Measured properties

As measured, BaCeO3 (Pnma, optical absorption) is found to have a band gap of 4.1 eV. As measured, Sb4O5Cl2 (P21/c, powder, monoclinic, UV-vis diffuse reflectance) is found to have a band gap of 3.29 eV. As measured, Sr3Ir2O7 (Ccce, tetragonal Ruddlesden-Popper n=2, quoted earlier experiment) is found to have a band gap of 0.13 eV. ZnSe (F-43m, film, cubic zinc blende, spectroscopic ellipsometry) was studied experimentally, and its band gap equals 2.64 eV. In2Se3 (P61, film, Tauc plot from transmission and reflection) was studied experimentally, and its band gap equals 1.87 eV. As measured, MgSiN2 (Pna21, powder, wurtzite-type superstructure, orthorhombic, X-ray absorption and emission spectroscopy) is found to have a band gap of 5.6 eV. As measured, Ba2YTaO6 (Fm-3m, powder, diffuse reflectance) is found to have a band gap of 4.6 eV. Bi2MoO6 (Pca21, powder, UV-visible absorption edge) was studied experimentally, and its band gap equals 2.68 eV. Rb1.56Ni0.78Ti7.22O16 (I4/m, diffuse reflectance) was studied experimentally, and its band gap equals 2.45 eV. As measured, Sn0.97Zn0.03S2 (P-3m1, doped, hexagonal layered, UV-vis absorption) is found to have a band gap of 2.09 eV. As measured, Ga0.85In0.15Se (P-6m2, quoted from Karatay et al.) is found to have a band gap of 1.89 eV. CsPbBr2.25Cl0.75 (Pnma, optical absorption, 295 K) was studied experimentally, and its band gap equals 2.67 eV.